The band gap is 3.84 eV in Li0.031Ni0.969O, against 3.18 eV in Li₂Mg₂Ge₂S₆.